GeO2 (P3221, powder): Pressure slope of the frequency of the E Raman mode at 583 cm-1 (TO; same slope listed for its 595 cm-1 LO partner) of quartz-type GeO2 (positive = stiffens under compression) by measurement -> value 9.1 cm-1/GPa
Zn0.84Fe0.16Se (F-43m, zinc-blende (B3), 298 K): TO, linear coefficient at zero pressure by measurement -> value 5.6 cm-1/GPa
InN (P63mc, film, 295 K): Slope of the E2(high) zone-centre phonon frequency (489 cm-1 at zero pressure) with hydrostatic pressure (positive: stiffens on compression) by measurement -> value 5.1 cm-1/GPa
LiCrO2 (R-3m, 295 K): Initial shift of the Raman-active A1g phonon (588.7 cm-1 at zero pressure, oxygen moving along c) per GPa of hydrostatic compression, not uniaxial stress; linear term of a quadratic fit at room temperature, positive means the mode stiffens under pressure by measurement -> value 4.1 cm-1/GPa
HfS3 (P21/m, monoclinic P2_1/m, 300 K): Ag mode at 267 cm-1 by measurement -> value 3.27 cm-1/GPa
MoSe2 (P63/mmc): out-of-plane Ag mode by measurement -> value 2.2 cm-1/GPa
CaZnF4 (I41/a, scheelite): Ag 474 cm-1 stretching, slope over 0-1.5 GPa by measurement -> value 5.91 cm-1/GPa
LiInCr4O8 (F-43m, powder, cubic breathing-pyrochlore spinel): Raman M8, A1 mode at 718 cm-1 by measurement -> value 5.82 cm-1/GPa
Cr2CdSe4 (Fd-3m, 300 K): Slope of the highest F2g Raman mode's frequency (219 cm-1 at 1 bar) with hydrostatic pressure up to 10 GPa at room temperature; positive means that compression stiffens it by measurement -> value 4.9 cm-1/GPa
MgTiO3 (R-3, powder, 295 K): Pressure slope of the Eg Raman mode at 641 cm-1 (Ti-O stretch), linear fit from 0 to 12 GPa; positive means the frequency rises on compression by measurement -> value 4.689 cm-1/GPa
BaMoO4 (I41/a, powder): Pressure slope dω/dP of the Bg (ν3) MoO4 stretching Raman mode at 839 cm-1 in scheelite BaMoO4, under hydrostatic pressure up to about 5.8 GPa (positive: stiffens on compression) by measurement -> value 2.87 cm-1/GPa
GdMnO3 (Pnma, powder, orthorhombic perovskite): Ag(2) in-phase MnO6 [010] rotation by measurement -> value 1.06 cm-1/GPa
HfSiO4 (I41/amd, powder, 295 K): Pressure derivative dν/dP of hafnon's highest Raman mode, the B1g antisymmetric Si-O stretch at 1021.5 cm-1, linear fit below 20.6 GPa at room temperature; positive means the mode stiffens on compression (no pressure medium, so not strictly hydrostatic) by measurement -> value 4.6 cm-1/GPa
CdS (P63mc, nanostructure): Pressure slope of the A1 longitudinal optical (1LO) Raman mode of wurtzite CdS nanoparticles below 4.76 GPa at room temperature; positive means the mode stiffens with pressure (4.54 cm-1 per GPa) by measurement -> value 4.54 cm-1/GPa
LaAgSb2 (P4/nmm, tetragonal ZrCuSiAs-type, 300 K): Eg(3) mode, d(omega)/dP by measurement -> value 2.079 cm-1/GPa
Al2O3 (R-3c, powder, corundum): Eg at 576.4 cm-1 by measurement -> value 2.76 cm-1/GPa
In2Se3 (R3m, powder, 295 K): Linear hydrostatic pressure coefficient dω/dP (positive = stiffens) of the A1 Raman mode at 103.5 cm-1 in R3m α-In2Se3, up to about 0.9 GPa at room temperature by measurement -> value 4.77 cm-1/GPa
C10H8 (P21/c, 295 K): Pressure coefficient dν/dP of the intramolecular Raman mode at 934.5 cm-1 (ambient); positive = stiffens under hydrostatic pressure by measurement -> value 1.1 cm-1/GPa
TiS3 (P21/m, monoclinic): IV-Ag S-S pair mode (556 cm-1), second listed component by measurement -> value -0.92 cm-1/GPa
C10H8 (P21/c, 295 K): Pressure coefficient dν/dP of the intramolecular Raman mode at 982.1 cm-1 (ambient); positive = stiffens under hydrostatic pressure by measurement -> value 3.1 cm-1/GPa